Ta2C has no bandgap: it is a metal. Mn4Ta2O9 is characterized by a bandgap of 3.5 eV. TaTe4 is a metal, with no bandgap. K7TaAs4 ($E_g$ = 1.8 eV) is a semiconductor.